CrVO4
Gap: 2.6 eV

V3Pd
Gap: 0 eV

V3O5
Gap: 0.62 eV

LuVO4
Gap: 3.8 eV

HoVO4
Gap: 3.79 eV

VC
Gap: 0 eV

Cd2BiVO6
Gap: 2.78 eV

V3Sn
Gap: 0 eV

LiMgP0.83V0.17O4
Gap: 3.9 eV

ErV2BiO8
Gap: 2.63 eV